Bandgap
- Na0.35K0.65AsSe2: 2.01 eV
- Tl₃AsS₄: 1.8 eV
- BaCo₂As₂: 0 eV
- ZnAs: 0.9 eV